CdSiO3 is known to have a band gap of around 5.1 eV. For K2V3O8, the band gap is about 0.5 eV. For NpSn3, the band gap is zero. What is the band gap of NiB? It has none, as it is a metal. For Yb2Ni12P7, the band gap is zero. LuNi2B2C has no band gap: it is a metal. The band gap of NiS (0.15 eV) is narrower than that of NiO (3.85 eV). CeAl3Ni2 is a metal, with no band gap. For LaNi9Si4, the band gap is zero.